Dilead molybdate has a 4.25 eV energy gap. Bi2Mo2O9 possesses an energy gap of approximately 3.1 eV. E_g(Bi4MoWO12) = 2.59 eV. MoBe12 is a metallic conductor, and has no energy gap.